LiGaTe2
Bandgap: 2.31 eV

MnGa2Se4
Bandgap: 2.5 eV

Lu2CoGa8
Bandgap: 0 eV

GaP
Bandgap: 2.26 eV

LiGaSe2
Bandgap: 3.57 eV

CuAl0.5Ga0.5O2
Bandgap: 2.84 eV

Li3GaP2
Bandgap: 2.18 eV

Zn0.76Ga0.24N0.24O0.76
Bandgap: 2.83 eV

La3GaS5O
Bandgap: 2.3 eV

GaMo3
Bandgap: 0 eV